Laboratory data

formula & method & value [eV] \\
\hline
V2O5 (Pmmn, nanostructure): Approximate binding energy below the Fermi level of the occupied V4+ mid-gap photoemission peak attributed to oxygen vacancies in oxygen-deficient V2O5; positive means below the Fermi level; vacancy site not resolved & experiment & 1 \\
GaAs (F-43m): Activation energy Q for diffusion of sodium in p-type GaAs (3e17 cm-3), D = 4.1e4 exp(-Q/kT) cm2/s, below 637 degC; for the slower of two diffusion components, in which Na acts as an acceptor (positive Q: diffusion speeds up on heating) & experiment & 2.59 \\
LaNi5 (P6/mmm): Approximate binding energy (positive means below the Fermi level) of the Cu 3d band that appears in the valence-band photoemission spectrum of metallic LaNi5-xCux when Cu replaces Ni (x up to about 2); the Ni 3d band shows no visible change & experiment & 3.3 \\
Sn (Fd-3m, film, (100) face): Sn 4d surface core-level shift of the component assigned to the up atoms of the dimers on the clean (not hydrogen-capped) alpha-Sn(100) 2x1 surface: binding energy minus that of the bulk component, negative meaning less strongly bound & experiment & -0.49 \\